| Material | Bandgap (eV) |
|---|---|
| LiB₃O₅ | 7.78 |
| BaAlBO₃F₂ | 7.52 |